| Crystal | Forbidden gap (eV) |
|---|---|
| K₂HC₃N₃O₃ | 4.94 |
| BaZn(TeO₃)Cl₂ | 4.48 |